Take the band gap of NaVO3 to be around 3.1 eV. Lu0.5Er0.5VO4 is a wide-gap material with a band gap of approximately 3.68 eV. Pb2V2Se2O11 is a semiconductor. Its band gap is 2.39 eV. E_g(Ti0.997V0.003O2) = 3.16 eV.